Experimental results

When Zr5AlSn3 (P63/mcm, polycrystal) is measured, the unit cell is a = 8.618 Å, c = 5.866 Å. Researchers measured BaHCl (P4/nmm) and found that its unit cell is a = 4.408 Å, c = 7.202 Å, 23.32 Å³ per atom. When Pr3BWO9 (P63, powder, hexagonal, 300 K) is measured, the unit cell is a = 8.733 Å, c = 5.512 Å. Researchers measured Na3CoN6O12 (R-3m) and found that its unit cell is a = 7.81 Å, c = 14.887 Å, 11.92 Å³ per atom. When SrFe12O19 (P63/mmc, 293 K) is measured, the unit cell is a = 5.886 Å, c = 23.054 Å, 10.81 Å³ per atom. When BaCd2P2 (P-3m1, powder) is measured, the unit cell is a = 4.402 Å. When Na2CaC2O6 (Pbca, 296 K) is measured, the unit cell is a = 8.747 Å, b = 12.227 Å, c = 10.041 Å, 12.20 Å³ per atom. When ScSi (Cmcm, powder) is measured, the unit cell is a = 3.988 Å, b = 9.882 Å, c = 3.659 Å. When EuIn4Au (Cmcm, 296 K) is measured, the unit cell is a = 4.608 Å, b = 17.045 Å, c = 7.546 Å, 24.70 Å³ per atom. When Nd2(Zn2Ge)3 (P-62m, powder) is measured, the unit cell is a = 7.638 Å, c = 4.082 Å. Researchers measured Cs4PbBr6 (R-3c, powder, trigonal, hexagonal setting) and found that its unit cell is a = 13.73 Å, c = 17.32 Å. Researchers measured Li2RhO3 (C2/m, powder, 295 K) and found that its unit cell is a = 5.121 Å, b = 8.847 Å, c = 5.101 Å. When Cr2AlC (P63/mmc, powder) is measured, the unit cell is a = 2.863 Å, c = 12.83 Å. Researchers measured Na8SnSb4 (Fd-3m) and found that its unit cell is a = 14.816 Å, 31.27 Å³ per atom. Researchers measured AgC10N5 (P21/c, 293 K) and found that its unit cell is 14.84 Å³ per atom. When NiI2 (R-3m, film, 1 layer) is measured, the unit cell is a = 3.85 Å.